Band gap
- Ni3(PO4)2: 4.74 eV
- NiCl2: 4.7 eV
- Cu0.9Ni0.1: 0 eV
- HoNi0.92Sb: 0.15 eV